With a band gap of 2.7 eV, copper(II) tetracyanonickelate is a semiconductor.

NbNi2Al is metallic, so its band gap is 0 eV.

LaNi2AsN is a metallic conductor, and has no band gap.

How wide is the band gap in Li0.016Ni0.984O? It's 3.85 eV.